Hg3TaF6 is metallic, so its band gap is 0 eV. Mercury indium selenide is characterized by a band gap of about 1.45 eV.